Pb0.94Sn0.06Se0.94Te0.06 has a 0.16 eV band gap. Ag3AuTe2 possesses a band gap of about 0.58 eV. Te2Pd has a band gap of 0 eV. It is a metal. How wide is the band gap in Ba2TeO? It's approximately 2.93 eV. The conduction band of SmTe lies 0.63 eV above its valence band. MoH2Te2O8 is a wide-gap material. Its band gap is about 3.39 eV. Another example is Sr2Ni0.8Zn0.2TeO6, with a band gap of about 3.76 eV. Rb2TeCl6 is a semiconductor with a band gap of about 2.38 eV. The band gap of Ce2Te3 (1.2 eV) is narrower than that of Cd0.9Zn0.1Te (1.57 eV).